SnSe2 (P-3m1, H1 hexagonal (CdI2-type, 1T) to H2 sqrt3 x sqrt3 x 1 superlattice, 300 K): H1 to H2 periodic lattice distortion, onset of (1/3,1/3,0) superlattice reflections on compression | measured | value 17 GPa